formula	value (experimental) [A]
NiO (R-3m, film): Cubic rock-salt lattice constant of a NiO film with 6% Fe in place of Ni, against 4.172 A undoped	4.171
Cs2NiO2 (I4/mmm): Longer (basal) alkali–O distance in the AO5 pyramid with all Cs replaced by Rb (Rb2NiO2, x = 1), down from 3.14 Å in Cs2NiO2	2.97
K2PdBr4 (P4/mmm, 290 K): Mean Pd–halogen bond length over the shared Br/Cl site in K2PdBr0.73Cl3.27 (82% of Br replaced by Cl), shorter than the 2.444 Å of pure K2PdBr4	2.347
MgTa2O6 (P42/mnm, powder, 295 K): Metal-oxygen bond length to O2 at the shared Mg/Co site (average over Mg and Co) with 30% of Mg replaced by Co, at 295 K	2.113
Cr3Te4 (C2/m, powder, (I2/m setting, 5 K): In-plane lattice constant a (I2/m setting) in the magnetically ordered, mainly ferromagnetic state at 5 K, against 6.8543 A in the paramagnetic state at 350 K; thermal contraction is not subtracted	6.8563
ZnGeN2 (Pna21, powder): Polar-axis lattice constant c of ZnGeN2 with mostly disordered Zn and Ge, grown at 758 C; unchanged within error from 5.193 A in fully ordered material grown at 914 C	5.192
Cr3Te4 (C2/m, powder, (I2/m setting, 5 K): Lattice constant c across the Cr layers (I2/m setting) in the magnetically ordered, mainly ferromagnetic state at 5 K, against 12.3092 A in the paramagnetic state at 350 K; thermal contraction is not subtracted	12.235
NiO (R-3m, film): Cubic rock-salt lattice constant of a NiO film with 3% Fe in place of Ni, against 4.172 A undoped	4.17
AlCo (Pm-3m, (110) face): Rippling of the topmost layer at the (110) surface of bulk CoAl (the thick-film limit): height of the Al atoms above the Co atoms, positive meaning Al is displaced outward toward the vacuum	0.18
Ta5Si3 (I4/mcm): Lattice constant a of Ta5Si3 in its high-temperature tetragonal W5Si3-type form (I4/mcm)	9.892
In3GaTe4 (I4/mcm): change of lattice constant c per unit Ga fraction x in In1-xGaxTe (linear fit, x = 0 to 0.4)	-0.656
FePSe3 (R-3, powder): Lattice constant c (hexagonal axes) of R-3 FePSe3 under 0.7 GPa of hydrostatic pressure at room temperature (literature value at ambient pressure: 19.80 A)	19.49
Ca2N (R-3m, powder, 295 K): In-plane lattice constant a (hexagonal axes) of layered R-3m Ca2N compressed to 0.8 GPa at room temperature	3.6
SiO2 (P3221): Mean Si-O bond length of quartz under a hydrostatic pressure of 61.4 kbar, down from 1.6092 A at 1 atm	1.605
FeSe2 (Pnnm): Lattice constant c (Pnnm) under 32 GPa at room temperature (3.5859 A at ambient pressure)	3.3734
Ca(FeSi)2 (I4/mmm): Co-Si bond length when all the Fe of CaFe2Si2 is replaced by Co (x = 1, CaCo2Si2); shorter than the Fe-Si bond of 2.343 A in CaFe2Si2	2.29
NbN (P-6m2, powder): In-plane lattice constant a of NbN in the NiAs-type structure (anti-NiAs δ' phase, P63/mmc); it is larger than the 2.951 Å measured for WC-type NbN	2.967
BeO (P63mc): Lattice constant c under 5.0 GPa of hydrostatic pressure (down from 4.3776 Å at ambient pressure)	4.3454
RbAlF4 (P4/mbm, powder): Lattice constant a of the orthorhombic Pmmn phase of RbAlF4 at very low temperature, far below the 282 K transition (four formula units per cell; corresponds to sqrt(2) times a of P4/mbm)	7.2124
Sm2MnNiO6 (P21/c, powder, P21/n setting, 300 K): Lattice constant c (long axis, P21/n setting) at 300 K by neutron diffraction with 11.8% Ni/Mn antisite disorder (Ni on Mn sites paired with Mn on Ni sites); equal within error to the 7.61924 A of a sample with 3.8%, though X-rays give a 0.006 A fall	7.6189
Ni (Fm-3m, polycrystal): Re-Ni nearest-neighbour distance around substitutional Re in fcc Ni with 5 at.% Re, at low temperature (neighbours relax outward from the pure Ni distance)	2.513
Ba2BiSbO6 (R-3, powder, 295 K): Average Sb-O bond length at 295 K with half of the Ba replaced by Sr (BaSrBiSbO6, R-3); slightly longer than the 1.989 A in undoped Ba2BiSbO6 at room temperature	1.998
GaAs (F-43m, film): Spacing along [001] between successive Ga planes inside the GaAs layers of a (GaAs)28/(AlAs)24 (001) superlattice (28 Ga planes, then 24 Al planes)	2.827
LaRhO3 (Pnma, film, 12 nm): In-plane pseudocubic lattice parameter of undoped LaRhO3 relaxed on LaAlO3, the x = 0 reference of a La1-xSrxRhO3 film series	3.91